Experimental results

When C2H7B3S (Cc, 100 K) is measured, the unit cell is 9.52 Å³ per atom.
When CeAl (Cmcm, powder) is measured, the unit cell is a = 9.29 Å, b = 7.684 Å, c = 5.737 Å.